compound, source, unit cell
"Sr2Mn(OH)6 (P21/c, 298 K)", lab-measured, a = 5.801 Å
H2O (P41212), lab-measured, "a = 6.73 Å, c = 6.83 Å, 8.59 Å³ per atom"
EuAg4As2 (R-3m), lab-measured, a = 4.535 Å
Ho7Co6Sn23 (P-3m1), lab-measured, "a = 9.617 Å, c = 9.821 Å, 21.85 Å³ per atom"
TbZn (Pm-3m), lab-measured, "a = 3.576 Å, 22.86 Å³ per atom"
KTeOF3 (P21), lab-measured, 20.70 Å³ per atom
"CaCO3 (R-3c, powder, calcite I, hexagonal setting, 300 K)", lab-measured, "a = 4.99 Å, c = 17.064 Å"
"GaN (F-43m, film)", lab-measured, a = 4.529 Å
Li6PO5Cl (F-43m), lab-measured, a = 8.223 Å
TaP2C16Br4 (P212121), lab-measured, "a = 8.28 Å, b = 14.38 Å, c = 19.17 Å, 24.81 Å³ per atom"
"EuFe2As2 (Fmmm, orthorhombic low-temperature phase, 10 K)", lab-measured, "a = 5.55 Å, b = 5.5 Å, c = 12.06 Å"
Li2BeF4 (R-3), lab-measured, "a = 13.281 Å, c = 8.888 Å"
Ca10P6SeO24 (P-3), lab-measured, "a = 9.501 Å, c = 6.841 Å, 13.04 Å³ per atom"
ScRhGe (P-62m), lab-measured, "a = 6.672 Å, c = 3.794 Å"
"C3H8O7 (P-1, 295 K)", lab-measured, 7.50 Å³ per atom
YMg (Pm-3m), lab-measured, "a = 3.789 Å, 27.20 Å³ per atom"
"Nd4InSbS9 (P43212, 293 K)", lab-measured, "a = 10.072 Å, c = 27.829 Å, 23.53 Å³ per atom"
K4Rb2Co2O5 (P42/mnm), lab-measured, "a = 6.742 Å, c = 11.722 Å"
NaCN (Pmmn), lab-measured, a = 3.63 Å
"Mn3As2 (C2/m, powder, monoclinic, room-temperature stable, 250 K)", lab-measured, "a = 13.167 Å, b = 3.681 Å, c = 8.988 Å"
"Cu2Cd0.949Sn0.952Ga0.004Se3.80 (I-42m, 295 K)", lab-measured, "a = 5.829 Å, c = 11.405 Å"
Zn0.97Cu0.03WO4 (P2/c), lab-measured, "a = 4.698 Å, b = 5.719 Å, c = 4.931 Å"
"InI3 (R-3, powder, 300 K)", lab-measured, "a = 7.217 Å, c = 20.476 Å"
Er2Al3Si2 (C2/m), lab-measured, 18.46 Å³ per atom
K3As (P63/mmc), lab-measured, "a = 5.782 Å, c = 10.222 Å, 36.99 Å³ per atom"
Er5C2Br9 (P21/c), lab-measured, 27.84 Å³ per atom
"UCoC6O14 (P-1, 293 K)", lab-measured, 15.39 Å³ per atom
"Zn4B6O13 (I-43m, 40 K)", lab-measured, "a = 7.473 Å, 9.07 Å³ per atom"
"RbNa2B6BrO10 (Pnma, 296 K)", lab-measured, "a = 12.769 Å, b = 9.611 Å, c = 8.39 Å, 12.87 Å³ per atom"
CuBr (F-43m), lab-measured, a = 5.685 Å
"Hf2Pt3 (Cmcm, powder, 295 K)", lab-measured, "a = 14.653 Å, b = 4.874 Å, c = 4.867 Å"
"C17H14O2S9 (C2/c, 150 K)", lab-measured, "a = 37.303 Å, b = 8.943 Å, c = 12.929 Å"